SbSBr
Gap: 2.22 eV

Ca2GeGa2S6O
Gap: 3.15 eV

In6S7
Gap: 0.64 eV

In2FeS3.6Se0.4
Gap: 1.33 eV